Experimental results

## LiGaO2 (Pna21, powder, along b, 293 to 1423 K)
Measured results
linear thermal expansion coefficient: 21.1 10⁻⁶/K

## PbMoO4 (I41/a, powder, in the basal plane, 298 to 1173 K)
Measured results
linear thermal expansion coefficient: 12.3 10⁻⁶/K

## AlSi2HO6 (P-1, powder, 298 K)
Measured results
linear thermal expansion coefficient: 7.33 10⁻⁶/K

## CoO (Fm-3m, powder, 298 K)
Measured results
linear thermal expansion coefficient: 11.3 10⁻⁶/K

## Zr3AlC2 (P63/mmc, polycrystal, along c, 298 to 673 K)
Measured results
linear thermal expansion coefficient: 9.5 10⁻⁶/K

## CuS (P63/mmc, powder, hexagonal covellite, along c, 300 to 700 K)
Measured results
linear thermal expansion coefficient: 15 10⁻⁶/K

## ThSiO4 (I41/amd, along c, 298 to 1173 K)
Measured results
linear thermal expansion coefficient: 5.1 10⁻⁶/K

## V2Cu2O7 (C2/c, along c, 295 to 673 K)
Measured results
linear thermal expansion coefficient: -9.51 10⁻⁶/K

## CaMg(SiO3)2 (C2/c, along c, 297 to 1273 K)
Measured results
linear thermal expansion coefficient: 6.46 10⁻⁶/K

## InP (F-43m, 300 K)
Measured results
linear thermal expansion coefficient: 4.56 10⁻⁶/K

## LiGaO2 (Pna21, powder, along a, 293 to 1423 K)
Measured results
linear thermal expansion coefficient: 10.1 10⁻⁶/K

## Ti3AlC2 (P63/mmc, powder, along c, 298 to 1073 K)
Measured results
linear thermal expansion coefficient: 11.1 10⁻⁶/K

## Li2Si2O5 (Ccc2, powder, along a, 298 to 673 K)
Measured results
linear thermal expansion coefficient: 17 10⁻⁶/K

## Be2PN3 (Cmc21, powder, 323 to 1173 K)
Measured results
linear thermal expansion coefficient: 6.5 10⁻⁶/K

## Sb2O3 (Pccn, powder, along c, 300 K)
Measured results
linear thermal expansion coefficient: 9.2 10⁻⁶/K

## SiC (P63mc, 6-layer polytype, 300 K)
Measured results
linear thermal expansion coefficient: 2.25 10⁻⁶/K

## V2AlC (P63/mmc, powder, along c, 298 to 1073 K)
Measured results
linear thermal expansion coefficient: 10 10⁻⁶/K

## V2Cu2O7 (C2/c, 295 to 723 K)
Measured results
linear thermal expansion coefficient: -3.7 10⁻⁶/K

## MgTi2O5 (Cmcm, powder, pseudobrookite, along a, 298 to 873 K)
Measured results
linear thermal expansion coefficient: 3.76 10⁻⁶/K